The accepted value for the band gap of Tb₄O₄Se₃ is 1.38 eV.

Mg₃Al₂Si₃O₁₂ is an insulator whose band gap is about 8.7 eV.

C₃₀H₃₈N₂O₂S₂ is known to have a band gap of about 2.52 eV.

NbO is a metal, with no band gap.

LiNb0.11Ta0.89O3's band gap is 4.01 eV.

It takes approximately 3.22 eV to lift an electron across the band gap of BaTiO₃.